Task: give the experimental result for BaFMgSb (P4/nmm, powder, LaOAgS-type (1111) tetragonal, 293 K).
Answer: unit cell a = 4.573 Å, c = 9.818 Å

Task: give the experimental result for KNiC2N4HS2 (P21/c).
Answer: unit cell 18.15 Å³ per atom

Task: give the experimental result for Pr2Sn2O7 (Fd-3m, powder, cubic pyrochlore, 300 K).
Answer: unit cell a = 10.607 Å

Task: give the experimental result for SrNiSn3 (I4mm, powder).
Answer: unit cell a = 4.717 Å

Task: give the experimental result for MoOF4 (P21/c).
Answer: unit cell 15.25 Å³ per atom

Task: give the experimental result for C9H8MnO6 (P21, 293 K).
Answer: unit cell 10.21 Å³ per atom

Task: give the experimental result for Ag0.05Bi2Se3 (R-3m, doped, rhombohedral tetradymite-type, hexagonal setting, 100 K).
Answer: unit cell a = 4.146 Å, c = 28.66 Å

Q: What unit cell has been measured for C11H8N2S (P21, 150 K)?
A: 10.68 Å³ per atom.